Task: give the experimental result for NiS2 (Pa-3, powder, for Ni, 1.5 K).
Answer: ordered moment 1.205 μB

Q: What ordered moment has been measured for Ba2CeIrO6 (Fm-3m, powder, for Ir, 4 K)?
A: 0.3 μB.

Q: What ordered moment has been measured for HoZrSb (I4/mmm, at 2 K, by neutron diffraction, for Ho)?
A: 5.11 μB.

Task: give the experimental result for DyMn6Sn6 (P6/mmm, for Dy).
Answer: ordered moment 9.97 μB

Task: give the experimental result for NiI2 (R-3m, for Ni, 4.2 K).
Answer: ordered moment 1.6 μB

Task: give the experimental result for Nd0.97MnAsO0.95F0.05 (P4/nmm, doped, ZrCuSiAs type tetragonal, for Mn, 4 K).
Answer: ordered moment 3.83 μB

Q: What ordered moment has been measured for Fe2.76Ge0.94Te2 (P63/mmc, for Fe, 4 K)?
A: 1.11 μB.

Q: What ordered moment has been measured for Fe2TeO6 (P42/mnm, powder, for Fe, 3 K)?
A: 4.35 μB.

Q: What ordered moment has been measured for CaFe4Al8 (I4/mmm, powder, for Fe, 4 K)?
A: 0.714 μB.

Task: give the experimental result for CaCo(SiO3)2 (C2/c, give or take 0.15, by neutron diffraction, on a powder, for Co).
Answer: ordered moment 3.3 μB

Q: What ordered moment has been measured for FeCuO2 (C2/m, powder, for Fe, 4 K)?
A: 4.17 μB.

Q: What ordered moment has been measured for NdMg3 (Fm-3m, at 2 K, by neutron diffraction, for Nd)?
A: 1.3 μB.

Q: What ordered moment has been measured for Cr2TeO6 (P42/mnm, at 4.2 K, by neutron diffraction, for Cr)?
A: 2.45 μB.

Q: What ordered moment has been measured for HoCrWO6 (Pna21, powder, polar orthorhombic, ordered Cr/W, for Cr, 2 K)?
A: 2.32 μB.

Q: What ordered moment has been measured for Er2Ti2O7 (Fd-3m, cubic pyrochlore, for Er)?
A: 3.5 μB.

Q: What ordered moment has been measured for Co2SnO4 (Fd-3m, for Co, 1.6 K)?
A: 2.18 μB.